Values from experiment

## ZnCu2GeTe4 (I-4, subtracted, 295 K)
Lab-measured results
thermal conductivity: 3.8 W/(m K)

## Eu2ZnSb2 (P63/mmc, polycrystal, 97% dense, subtracted, 300 K)
Lab-measured results
thermal conductivity: 0.42 W/(m K)